| Material | Band gap (eV) |
|---|---|
| Na0.5Bi2.5Nb2O9 | 3.46 |
| Na2Ca2(CO3)3 | 6.05 |
| Na6CdS4 | 2.92 |
| NaSc(SeO3)2 | 5.5 |
| Na2W4O13 | 3.1 |
| NaSbSe2 | 1.3 |
| Na3PS4 | 4.05 |
| Na2SrSnS4 | 3.12 |
| Cs2NaFeCl6 | 2.07 |
| NaSb | 0.82 |